Reported measurements

| composition | net moment [μB per formula unit], measured |
|---|---|
| CrNiP (Pnma, with 9.7% by weight of a second CrNiP phase, at 4.2 K, from an Arrott plot of magnetisation, on a polycrystal) | 0.816 |